formula	value (measured) [J/mol]
BaTiO3 (Amm2, powder, 291 K): Enthalpy absorbed on heating through the orthorhombic (Amm2) to tetragonal transition, at 291 K, of Pb-free BaTiO3 (the x = 0 reference for replacing Ba by Pb)	163
Cr (Im-3m, 1725 K): Maximum molar excess Gibbs energy of mixing of the bcc Cr-Fe solid solution, at 51 at.% Cr (49 at.% Fe) and 1725 K; positive means less stable than an ideal solution	2525